Experimental results

[experimental] Th2Hg (I4/mcm): unit cell = a = 7.696 Å, c = 5.902 Å, 29.13 Å³ per atom
[experimental] MnNiSb (F-43m): unit cell = a = 5.913 Å, 17.23 Å³ per atom
[experimental] SrPbO3 (Pnma, powder): unit cell = b = 8.319 Å
[experimental] Rh8C20O19 (P-1): unit cell = 16.27 Å³ per atom